The accepted value for the band gap of FePS is about 0.25 eV.

LaNi₂P₂ is a metal, with no band gap.

The band gap of Li₃GaP₂ (2.18 eV) is narrower than that of Rb₆(PS₅)(P₂S₁₀) (2.3 eV).